Nd₂S₃'s gap is 2.65 eV.

What is the gap of CdIn₂S₄? It is around 2.28 eV.

NdS is metallic, so its gap is 0 eV.

FeC₂(SN)₂ ($E_g$ = 3.2 eV) is a wide-gap material.

The gap in Na₆Pb₃(PS₄)₄ amounts to 2.7 eV.

The valence and conduction bands of SrLaCuS₃ are separated by 1.86 eV.

Another example is Na₂ZnGe₂S₆, with a gap of around 3.25 eV.

Li₂CoSn₃S₈ is known to have a gap of 1.36 eV.

For MnGa₂S₄, the gap is around 3.47 eV.

With a gap of around 1.7 eV, Re₆S₈Br₂ is a semiconductor.